Table 9. Band-gap energy of some solids
Material	E_g (eV)
AgIO₄	1.69
BiCoO₃	1.7
PdRhO₂	0
KAl0.33Te1.67O6	2.05
Bi₂ZnOB₂O₆	3.03
LiMgVO₄	3.43
Zn0.07Ga0.93N0.93O0.07	2.89
Si₃(BiO₃)₄	4.35
AgAlO₂	2.95
ZnBi₁₂O₂₀	2.69